Bandgap
- Ca₂Ge₇O₁₆: 5.5 eV
- PbO₂: 1.7 eV
- Y₄AlSiNO₈: 4.56 eV
- TiOBr: 1.65 eV
- Nb₂SnO₆: 2.3 eV
- Sr₅Ta₄O₁₅: 4.75 eV
- CsGeB₃O₇: 5.76 eV
- Ca₃WO₆: 3.6 eV
- BiZn₂VO₆: 2.4 eV
- Ag₃AsO₄: 1.55 eV